Zinc metavanadate (ZnV2O6) (Eg = 2.09 eV) is a semiconductor.

For LaZnAsO, the energy gap is 1.5 eV.